CsPbBrCl₂
Bandgap: 2.88 eV

Cs₂Hg₆S₇
Bandgap: 1.63 eV

Cs₂NaBiCl₆
Bandgap: 3.42 eV

CsBaAsS₄
Bandgap: 2.91 eV